Cu (Fm-3m, polycrystal): Slope of the cubic lattice constant of fcc Cu with substitutional In content, from a linear fit over 0 to 7.5 at.% In (positive means the lattice expands) by measurement -> value 0.00097 nm per at.% In